The accepted value for the bandgap of Y6Ge2.5S14 is 1.71 eV.

Y₂O₃'s bandgap is 5.6 eV.

YNi₄B has no bandgap: it is a metal.

CuY₃GeS₇ and Y₄S₃(Si₂O₇) have bandgaps of 2.12 and 3.6 eV, respectively.

$E_g$(YTaN₂O) = 2.1 eV.